The band gap is 2.36 eV for Ca₂Sb₂O₂S₃, 2.2 eV for La₅Ti₂AgS₅O₇, 2.66 eV for DyV₂BiO₈ and 0.45 eV for Mn₂O₃.